For ReSi1.75, the band gap is about 0.15 eV.

C₂ReW has no band gap: it is a metal.

It takes 2.56 eV to lift an electron across the band gap of Rb₂Sn₄S₉.

RbGeCl₃ (E_g = 3.9 eV) is a wide-gap material.

Rb₂CdP₂Se₆ is characterized by a band gap of around 2.58 eV.

How wide is the band gap in RbAuCl₄? It's around 2.37 eV.